composition & method & highest zone-centre phonon [cm⁻¹] \\
\hline
Na0.95Li0.05Al0.91Fe0.07Mn0.02AsO4.27H0.27F0.73 (C2/c) & experiment & 913 \\
Li3AsO4 (Pmn21, powder) & experiment & 870 \\